{"formula": "Ga8BIr4 (I41/acd)", "source": "experimental", "unit cell": "a = 8.537 Å, c = 21.057 Å, 14.76 Å³ per atom"}
{"formula": "Cs3MnBr5 (I4/mcm, 297 K)", "source": "experimental", "unit cell": "a = 9.604 Å, c = 15.567 Å"}
{"formula": "C9H2Cl2N2S2 (P-1, 93 K)", "source": "experimental", "unit cell": "13.47 Å³ per atom"}
{"formula": "KBrF4 (I4/mcm)", "source": "experimental", "unit cell": "a = 6.17 Å, c = 11.1 Å, 17.61 Å³ per atom"}
{"formula": "BaTm2ZnO5 (Pnma)", "source": "experimental", "unit cell": "a = 12.258 Å, b = 5.684 Å, c = 7.01 Å, 13.57 Å³ per atom"}
{"formula": "Y1.8Er0.18Zr0.02O3 (Ia-3, doped, cubic yttria (bixbyite))", "source": "experimental", "unit cell": "a = 10.594 Å"}
{"formula": "BiP3O9 (P21/c)", "source": "experimental", "unit cell": "13.07 Å³ per atom"}
{"formula": "LiBeSb (P63mc)", "source": "experimental", "unit cell": "a = 4.15 Å, c = 6.74 Å"}
{"formula": "CaIr4Sb11Sn (Im-3, filled skutterudite, 300 K)", "source": "experimental", "unit cell": "a = 9.269 Å"}
{"formula": "KTbGeS4 (P21, 298 K)", "source": "experimental", "unit cell": "25.19 Å³ per atom"}
{"formula": "Mn5Si2 (P41212)", "source": "experimental", "unit cell": "a = 8.91 Å, c = 8.715 Å, 12.35 Å³ per atom"}
{"formula": "SiO2 (P41212, 301 K)", "source": "experimental", "unit cell": "a = 4.979 Å, c = 6.95 Å, 14.36 Å³ per atom"}